The bandgap is 2.58 eV for Ba₃SiSe₅, 0.48 eV for AgPbBiSe₃, 0.84 eV for CdTl₂Se₄, 1.73 eV for HfS1.66Se0.34, 1.95 eV for K₂FeGe₃Se₈ and 1.47 eV for Cu2.03Zn1.04Ge0.66Si0.31Se4.